For BaCsFe4As4, the band gap is zero. Another example is As2O3, with a band gap of approximately 4.0 eV. For BaMn2As2, the band gap is approximately 0.86 eV. What is the band gap of RhAsS? It is approximately 1.2 eV.